What is the band gap of PdSn? It has none, as it is a metal. Pb0.85Sn0.15Te has a 0.11 eV band gap. SnIn₄S₈ exhibits a band gap of about 2.0 eV. How wide is the band gap in BaHgSnS₄? It's approximately 2.77 eV.